Band gap
- CaMg1.42Zn0.58N2: 2.8 eV
- SrMg3SiN4: 3.9 eV